Laboratory data

CaCoAsHO5 (P212121, 273 K) by measurement -> unit cell a = 5.92 Å, b = 7.49 Å, c = 8.99 Å, 11.1 Å³ per atom
PbTe (Fm-3m, powder) by measurement -> unit cell a = 6.48 Å